Be22W is a metal, with no band gap.

Mo0.91W0.09Te2 exhibits a band gap of 0.98 eV.

The band gap in WO2Cl2 amounts to 2.8 eV.

The valence and conduction bands of Cu2WO4 are separated by about 1.97 eV.

For MoWC2, the band gap is zero.

Take the band gap of NaBi(WO4)2 to be approximately 3.47 eV.

K3WO3F3 has a band gap of approximately 4.3 eV.

Gd3WO6Cl3 is known to have a band gap of 3.65 eV.

WB is a metal ($E_g$ = 0 eV).

With a band gap of 3.5 eV, BaSrZnWO6 is a wide-gap material.